Gd2Sn2O7 (Fd-3m, at about 0.03 K, by Mössbauer spectroscopy, for Gd) by measurement -> hyperfine field 30 T